[experimental] B6As (R-3m, 6-layer polytype, film, 295 K): thermal conductivity = 27 W/(m K)
[experimental] Ba0.66Sr0.34F2 (Fm-3m, 300 K): thermal conductivity = 3.1 W/(m K)